Experimental results

Measurements on V3Al (Pm-3n, the highest obtained, by resistive measurement, on a sputtered film) yield a superconducting temperature of 11.7 K. By experiment, one obtains for ErNi2B2C (I4/mmm) a superconducting temperature of 10.5 K. By experiment, one obtains for La3Pd4Si4 (Immm) a superconducting temperature of 2.15 K. Measurements on UCoGe (Pnma, by electrical resistivity, on a single crystal) yield a superconducting temperature of 0.6 K. By experiment, one obtains for Ta4Pd3Te16 (C2/m, at the midpoint of the transition, by electrical resistivity, on a single crystal) a superconducting temperature of 4.46 K. Measurements on NbSe2 (P-6m2, by magnetisation, on a single crystal) yield a superconducting temperature of 6.21 K. Measurements on B4Ru4Sc (I41/acd) yield a superconducting temperature of 7.23 K. By experiment, one obtains for La2Sb (I4/mmm, by magnetic susceptibility, on a polycrystal) a superconducting temperature of 5.4 K. By experiment, one obtains for LaIr3 (R-3m, by magnetic susceptibility, on a polycrystal) a superconducting temperature of 2.5 K. Measurements on Ga9Ir2 (Pc) yield a superconducting temperature of 2.2 K. Measurements on CaSb2 (P21/m, by heat capacity, on a single crystal) yield a superconducting temperature of 1.52 K. Measurements on K(NiSe)2 (I4/mmm, by heat capacity, on a powder) yield a superconducting temperature of 0.8 K. Measurements on KBi2 (Fd-3m, by heat capacity, on a single crystal) yield a superconducting temperature of 3.57 K. Measurements on TlNi2S2 (I4/mmm, by resistivity, susceptibility and heat capacity, on a single crystal) yield a superconducting temperature of 2.3 K. Measurements on Mo2C (Pbcn, by resistivity, on a polycrystal) yield a superconducting temperature of 2.68 K. By experiment, one obtains for Ta2Se (P4/nmm, by susceptibility, resistivity and heat capacity, on a polycrystal) a superconducting temperature of 3.8 K. Measurements on GeIrZr (Pnma, by magnetisation, on a polycrystal) yield a superconducting temperature of 2.84 K. By experiment, one obtains for V3Pt (Pm-3n) a superconducting temperature of 2.8 K. By experiment, one obtains for Zr5Re24 (I-43m, in a somewhat inhomogeneous sample, by ac susceptibility, on a powder) a superconducting temperature of 5 K. By experiment, one obtains for Ga (R-3m) a superconducting temperature of 7.85 K. Measurements on V3Sn (Pm-3n) yield a superconducting temperature of 4.1 K.